The gap is 0 eV for GdRh₂Si₂, 0.85 eV for gadolinium sesquichloride, 0 eV for elemental gadolinium (Gd) and 2.34 eV for GdBi₂ClO₄.